Measured properties

As measured, PbSO4 (Pnma, at 589 nm, least principal value) is found to have a refractive index of 1.877.